Ca5Bi2(NH)2's band gap is around 0.94 eV. Ca4Al2O6Fe2As2 has no band gap: it is a metal. Ca3B6Rh8 has a band gap of 0 eV. It is a metal. For Ca, the band gap is zero. The band gap in Ca3Cu2O4Cl2 amounts to 1.4 eV. Ca2Sb2O7 has a 4.02 eV band gap.